Table 5. Band-gap energy of some solids
Material	E_g (eV)
Cd₂Os₂O₇	0.08
CdIn₂Se₄ (α)	1.51
CdTiO₃	2.8
Zn0.07Cd0.93S	2.5
Cu₂CdSnSe₄	0.94
Cd₄HgTe₅	1.05
CdLa₂S₄	2.6
Zn0.05Cd0.95S	2.48
CsCdBr₃	4.1
CdF₂	8.0